Mo4P3
Bandgap: 0 eV

P (black)
Bandgap: 0.3 eV

OsP2
Bandgap: 1.2 eV

CdAg2(PS3)2
Bandgap: 2.49 eV

Cu3PSe4
Bandgap: 1.35 eV

RuPAs
Bandgap: 0.8 eV

GaInP2
Bandgap: 1.9 eV

GaAs0.4P0.6
Bandgap: 2.1 eV

Na3In2P3
Bandgap: 1.27 eV

Mg2PN3
Bandgap: 5.0 eV